Reported measurements

## USiPt (Imma, for U, 1.5 K)
Measured results
ordered moment: 1.3 μB